Table 5. Band gap of some solids
Material	$E_g$ (eV)
nickel(II) phosphate (Ni3(PO4)2)	4.74
germanium phosphide	0.9
cobalt phosphosulfide (CoPS)	0.4
PdPAs	0.45
ruthenium tetraphosphide (RuP4)	0.38
PRuTi	0